| Crystal | Eg (eV) |
|---|---|
| Y2C3 | 0 |
| Mg2YVO6 | 2.9 |
| Cs2NaY0.997Ce0.003Br6 | 6.16 |
| Y0.667Cu3Ti4O12 | 1.8 |